Laboratory data

BaTiO3 (P4mm, polycrystal): Ferroelectric Curie temperature (tetragonal to cubic) of BaTi1-xZrxO3 with x = 0.017 of the Ti replaced by Zr | measured | value 127.9 degC
KBr (Fm-3m): Consolute (critical demixing) temperature of rock-salt K(1-x)Na(x)Br solid solutions: the top of the miscibility gap, found at x = 0.65. Above it KBr and NaBr mix in all proportions; below it they separate into K-rich and Na-rich rock-salt phases (positive mixing enthalpy) | measured | value 395 degC
LaNbO4 (C2/c, polycrystal): Temperature of the ferroelastic transition from monoclinic fergusonite (below) to tetragonal scheelite (above) in LaNbO4 with 10% of Nb replaced by Sb; about 500 °C without Sb | measured | value 351 degC
ZrO2 (P21/c, powder): Temperature at which monoclinic ZrO2 with 10% of its Zr replaced by Ce finishes turning tetragonal on heating (austenite finish of the martensitic transition, approximate) | measured | value 430 degC
BaFeO3 (Pm-3m, powder): Approximate temperature of the reversible transition from rhombohedral (below) to cubic perovskite (above) in oxygen-deficient BaFeO3-δ with 5% of the Fe replaced by In, in air | measured | value 400 degC
La (P63/mmc, polycrystal): Temperature at which fcc La transforms to bcc on heating at ambient pressure; bcc is the stable phase from there to the melting point | measured | value 868 degC
Zr (P63/mmc): Temperature at which the hcp (alpha, stable below) and bcc (beta, stable above) phases are in equilibrium at atmospheric pressure, in Zr with 50 at.% of its atoms replaced by Ti | measured | value 579 degC
CaCl2 (Pnnm, powder): Temperature of the continuous transition from orthorhombic Pnnm to tetragonal rutile-type P42/mnm on heating, at ambient pressure | measured | value 235 degC
TiPt (Pmma): Austenite start temperature As (orthorhombic B19 to cubic B2, on heating) of TiPt with 10% of the Ti replaced by Zr (Ti45Zr5Pt50); Zr lowers it from 1047 degC in undoped TiPt | measured | value 939 degC
LiTaO3 (R3c, polycrystal): Ferroelectric Curie temperature of Li(1-3x)Mg(4x)Ta(1-x)O3 at x = 0.078 (0.31 Mg per formula, four Mg replacing three Li and one Ta); it rises with Mg from the roughly 660 °C quoted for undoped stoichiometric LiTaO3 | measured | value 733 degC
RbI (Fm-3m): Melting temperature at the minimum of the RbI-RbBr liquidus, reached with 50% of the I replaced by Br; lower than the 647 °C of pure RbI | measured | value 618 degC
LiTaO3 (R3c): Ferroelectric Curie temperature of congruent LiTaO3 doped with 5 mol% MgO (nominal, in the melt), up from 625.1 °C in the undoped congruent crystal | measured | value 699.8 degC
Pt (Fm-3m, polycrystal): Ordering temperature of Pt with about 50 at.% Ag: below it a phase with alternating Ag and Pt {111} planes (assigned to L1_1, CuPt type) is stable, and above it this phase decomposes into Ag-rich and Pt-rich disordered fcc solid solutions | measured | value 803 degC
LiTaO3 (R3c, polycrystal): Ferroelectric Curie temperature of Mg-doped LiTaO3 of nominal composition Li0.79Mg0.16Ta0.98O3 (Mg mostly replacing Li, with cation vacancies); higher than the roughly 660 °C quoted for undoped stoichiometric LiTaO3 | measured | value 695 degC
Fe3C (Pnma, powder): Ferromagnetic Curie temperature of boron-free cementite Fe3C, the reference for a series in which B replaces C and raises it | measured | value 210 degC
BaTiO3 (Amm2, polycrystal): Approximate temperature of the transition between the ferroelectric orthorhombic (Amm2) and ferroelectric tetragonal (P4mm) phases with 1% of Ti replaced by Ru, up from about 0 °C quoted for pure BaTiO3 | measured | value 30 degC